It takes 2.0 eV to lift an electron across the band gap of K₂EuSiSe₅.

Ag₂SeO₃'s band gap is 3.72 eV.

MnCu₂GeSe₄ has a band gap of 1.48 eV.

CuCr₂Se₄ is a metal (E_g = 0 eV).

How wide is the band gap in Cu₂EuGeSe₄? It's approximately 1.74 eV.

PbTe0.55Se0.35S0.1 has a 0.32 eV band gap.